Band gap
- K(NiS)2: 0 eV
- Cu2ZnSn0.3Ge0.7S4: 1.98 eV
- Ba2SrSc2Cu2S2O5: 3.12 eV
- Li0.6Ag0.4GaS2: 3.4 eV
- LaS: 0 eV
- Gd2Ti2S2O5: 1.88 eV
- Dy4GaSbS9: 2.58 eV
- CuPbAsS3: 1.33 eV
- CdIn2S4: 2.28 eV
- Tl2S: 1.2 eV